| Crystal | Eg (eV) |
|---|---|
| AgNb0.35Ta0.65O3 | 3.0 |
| La2Co2Se2O3 | 1.4 |
| BaTeH2(OF2)2 | 5.9 |
| niobium dioxide | 0.88 |
| Ni0.5Zn0.5Fe2O4 | 2.02 |
| terbium sesquioxide (Tb2O3) | 3.8 |